{"formula": "K2NaAg3C6N6 (P-31m)", "source": "measured", "unit cell": "a = 7.051 Å, c = 8.577 Å, 20.51 Å³ per atom"}
{"formula": "Ca4SiN4 (P21/c, 293 K)", "source": "measured", "unit cell": "15.05 Å³ per atom"}
{"formula": "C4H21NO6 (P21/m, 100 K)", "source": "measured", "unit cell": "a = 7.735 Å, b = 8.094 Å, c = 8.698 Å"}
{"formula": "CsBrCu5V2O10 (P-3, powder, trigonal averievite, 300 K)", "source": "measured", "unit cell": "a = 12.773 Å, c = 8.38 Å"}
{"formula": "C10H9N3O2 (P-1, 100 K)", "source": "measured", "unit cell": "9.86 Å³ per atom"}
{"formula": "C6H10N3O (P-1, 101 K)", "source": "measured", "unit cell": "8.45 Å³ per atom"}
{"formula": "Mn2ScSbO6 (R-3, powder, corundum-related, Mg3TeO6 type, trigonal, hexagonal setting, 300 K)", "source": "measured", "unit cell": "a = 8.884 Å, c = 10.617 Å"}
{"formula": "Pt0.95Au0.05 (Fm-3m)", "source": "measured", "unit cell": "a = 3.931 Å"}
{"formula": "SrIr4In2Ge4 (I-42m)", "source": "measured", "unit cell": "a = 6.9 Å, c = 8.712 Å"}
{"formula": "SiC (R3m)", "source": "measured", "unit cell": "a = 3.078 Å, c = 279.5 Å, 10.33 Å³ per atom"}
{"formula": "BaBiTe2.9Se0.1 (P212121, orthorhombic BaBiSe3 type)", "source": "measured", "unit cell": "a = 4.606 Å, b = 17.017 Å, c = 18.25 Å"}
{"formula": "C15H10FNO2 (P21/c, 110 K)", "source": "measured", "unit cell": "9.78 Å³ per atom"}